Experiment gives SiO2 (C2/c) an elastic constant C25 of 2.6 GPa.
Experiments find that LiAl(SiO3)2 (C2/c) has an elastic constant C25 of 1.4 GPa.